| Material | Band-gap energy (eV) |
|---|---|
| Al4SiC4 | 2.5 |
| thorium disilicide (ThSi2) | 0 |
| Ba0.928Ca0.072Si2 | 1.17 |
| CeCo9Si4 | 0 |